Sr₂TiO₄
Band gap: 3.52 eV

DyMn₂O₅
Band gap: 1.78 eV

LiNbO₃
Band gap: 4.0 eV

LaTaO₂N
Band gap: 1.9 eV

Ni₃(PO₄)₂
Band gap: 4.74 eV

InSbMoO₆
Band gap: 2.9 eV